The band gap in Ag₂SeO₃ amounts to 3.72 eV. The band gap in Cs₂AgBr₂I amounts to 3.53 eV. In2Cu0.9AgTe4's band gap is 0.89 eV. The band gap of MgAgSb is around 0.16 eV. CsAgSe₄ has a 1.63 eV band gap. Ag₃SbS₃ is characterized by a band gap of approximately 1.8 eV.